Measurements on BaGa2 (P6/mmm, for ⁶⁹Ga, by nuclear magnetic resonance, on a powder, for Ga) yield a quadrupole coupling of 18.4 MHz. Measurements on CaCO3 (Pnma, give or take 0.05, for ⁴³Ca, by solid-state nuclear magnetic resonance, on powdered pearl and coral, for Ca) yield a quadrupole coupling of 0.25 MHz. By experiment, one obtains for NaClO3 (P213, for ³⁵Cl, extrapolated to 0 K, by nuclear quadrupole resonance, for Cl) a quadrupole coupling of 61.7 MHz. By experiment, one obtains for Cr3H6KO14S2 (R-3m, for ²H, by magic-angle-spinning NMR, on a deuterated powder, for H) a quadrupole coupling of 0.214 MHz. By experiment, one obtains for SiO2 (P41212, for ¹⁷O, for O) a quadrupole coupling of 5.3 MHz. By experiment, one obtains for BaCrO4 (Pnma, for ⁵³Cr, at room temperature, by nuclear magnetic resonance, on a powder, for Cr) a quadrupole coupling of 4.9 MHz. By experiment, one obtains for Sb (R-3m, for ¹²¹Sb, at 298 K, by nuclear quadrupole resonance, on a polycrystal, for Sb) a quadrupole coupling of 71.613 MHz. By experiment, one obtains for Al4Bi2O9 (Pbam, for ²⁰⁹Bi, at 77 K, by nuclear quadrupole resonance, on small single crystals, for Bi) a quadrupole coupling of 626.4 MHz.